Measured properties

composition, source, value [1e-7 1/K]
"NiS (R3m): Linear thermal expansion coefficient of NiS in the NiAs-type (P63/mmc, alpha) structure, against 145e-7 1/K for R3m millerite (beta); no axis or temperature range stated", measured, 163